How wide is the gap in Ca₅Sb₂(NH)₂? It's 1.88 eV. CaFe₄Sb₁₂ is a metallic conductor, and has no gap. The gap in Ca₂Sb₂O₇ amounts to approximately 4.02 eV. For CaMg1.42Zn0.58N2, $E_g$ = 2.8 eV. CaPtAs is a metallic conductor, and has no gap. CaMnGe₂O₆ is a wide-gap material. Its gap is about 3.44 eV.